SnZrSe3 exhibits a gap of 1.07 eV. For AgGaSiSe4, E_g = 2.63 eV.